| Crystal | Forbidden gap (eV) |
|---|---|
| SrTi(PO4)2 | 3.6 |
| Ga1.04In0.96P2 | 1.9 |
| LaFePO | 0 |
| Rb2CdP2Se6 | 2.58 |
| InPS4 | 3.44 |
| MnP4 (C2/c) | 0.28 |
| Si4P4Ru | 1.9 |
| lithium cobalt phosphate | 4.6 |
| NbPS | 0 |
| CeRu4P12 | 0.08 |